For LaNi2Ge2, the band gap is zero.

La4As3 has no band gap: it is a metal.

For lanthanum(III) chloride (LaCl3), the band gap is around 7.0 eV.

The band gap of La2Co2Se2O3 is about 1.4 eV.